Fe0.971Ni0.029 (Im-3m) | measured | Young's modulus 194 GPa
ZrCo (Pm-3m, polycrystal, 296 K) | measured | Young's modulus 132 GPa
SrY2O4 (Pnma, polycrystal, 99% dense) | measured | Young's modulus 162 GPa
Mn2AlB2 (Cmmm, with 9 to 12 vol% of impurity phases, at 300 K, by resonant ultrasound spectroscopy, on a polycrystal) | measured | Young's modulus 243 GPa
Ti3Al1.1C1.8 (P63/mmc, 295 K) | measured | Young's modulus 297.5 GPa
Ta0.92V0.08C (Fm-3m) | measured | Young's modulus 527 GPa
U (Cmcm, 300 K) | measured | Young's modulus 202.6 GPa
BaZrO3 (Pm-3m) | measured | Young's modulus 243 GPa